As measured, Mo0.96Fe0.04 (Im-3m) is found to have a unit cell of a = 3.14 Å.